YRu2B2C has a band gap of 0 eV. It is a metal. The valence and conduction bands of yttrium platinum antimonide are separated by 0.16 eV. For YIn3, the band gap is zero. Yttrium manganate (YMnO3)'s band gap is approximately 1.28 eV.